Sr2Mg(BO3)2 is an insulator whose band gap is 7.21 eV. E_g(Sr2Si5N8) = 4.68 eV. SrEr2S4 exhibits a band gap of approximately 3.54 eV. Sr2CaWO6 is a wide-gap material. Its band gap is about 3.6 eV. Sr2ScO3F is characterized by a band gap of 5.38 eV. Sr0.95La0.05TiO3 possesses a band gap of approximately 3.02 eV. Sr3Ir4Sn13 is a metal (E_g = 0 eV). Rh2Sr is a metallic conductor, and has no band gap. Rh4Sn13Sr3 is a metal, with no band gap. Sr(SbO3)2 is a wide-gap material. Its band gap is 5.0 eV.